Ti0.95Sb0.05O2
Band gap: 3.1 eV

Dy4GaSbS9
Band gap: 2.58 eV

HgSb4S8
Band gap: 1.68 eV

Cs4CuSb2Cl12
Band gap: 1.0 eV